C24H26N2O2S2 is characterized by an energy gap of around 2.74 eV.

Ca2Ge7O16 ($E_g$ = 5.5 eV) is an insulator.